What is the forbidden gap of strontium selenide (SrSe)? It is around 3.81 eV.

In1.2Ga0.8HgSe4 is a semiconductor. Its forbidden gap is approximately 1.79 eV.

What is the forbidden gap of dialuminum triselenide? It is approximately 3.1 eV.

How wide is the forbidden gap in NaHfCuSe3? It's around 1.3 eV.

For AgGaSnSe4, the forbidden gap is around 1.7 eV.

For BaCu2Ge0.3Sn0.7Se4, E_g = 1.57 eV.